Sodium molybdate (Na2MoO4) is characterized by a band gap of 4.57 eV.

Hg4Na has a band gap of 0 eV. It is a metal.

Consider NaSbSe2, which has a band gap of about 1.3 eV.

Na(FeSb3)4 has no band gap: it is a metal.

NaSn2As2 is metallic, so its band gap is 0 eV.

The conduction band of NaH4C3N3O4 lies 5.06 eV above its valence band.

Take the band gap of Na2ZnSe2 to be 2.9 eV.

How wide is the band gap in Na6CdS4? It's 2.92 eV.

Take the band gap of Na2In2GeSe6 to be 2.47 eV.

Sodium fluoride (NaF) is an insulator whose band gap is 11.5 eV.